NbSn2 is metallic, so its band gap is 0 eV. The band gap of Nb3Sn2 is 0 eV, as it is metallic. The accepted value for the band gap of SbNbO4 is 3.1 eV. Niobium indium carbide (Nb2InC) is a metal, with no band gap.